FeSb₂Te has a 0.27 eV band gap.

Sm(FeGe)₂ is a metallic conductor, and has no band gap.

The conduction band of FeOCl lies 1.9 eV above its valence band.

Fe₃Si₅Y₂ is metallic, so its band gap is 0 eV.

PrFeO₃ (E_g = 1.99 eV) is a semiconductor.

For Fe₂Ge₂Yb, the band gap is zero.